Laboratory data

Bi2Te3 (R-3m, roughly, to a monoclinic C2/m phase, by Raman spectroscopy, on a single crystal) | measured | transition pressure 8 GPa
SiC (F-43m, to the rock-salt structure, at room temperature, by x-ray diffraction, on a polycrystal) | measured | transition pressure 66 GPa
Hg3Te2Br2 (I213, to a polar rhombohedral R3 structure, at room temperature, by x-ray diffraction, on a single crystal) | measured | transition pressure 17.5 GPa
NiPSe3 (C2/m, roughly, to an isomorphic monoclinic phase with its layers shifted, at 300 K, by synchrotron x-ray diffraction, on a powder) | measured | transition pressure 4 GPa
EuVO4 (I41/amd, the onset of a change to the scheelite structure, at room temperature, by synchrotron x-ray diffraction, on a powder) | measured | transition pressure 6.8 GPa
PbF2 (Fm-3m, roughly, to the orthorhombic cotunnite type, by Raman spectroscopy) | measured | transition pressure 0.5 GPa
CoH2SO5 (C2/c, to a triclinic structure) | measured | transition pressure 2.4 GPa